| Compound | Eg (eV) |
|---|---|
| CdTl2Se4 | 0.84 |
| Tl0.8In0.8Sn0.2Se2 | 1.79 |
| TlGaSn2Se6 | 1.86 |
| TlDyP2Se6 | 2.03 |
| Tl2SiS3 | 2.6 |
| Tl2GeS3 | 2.3 |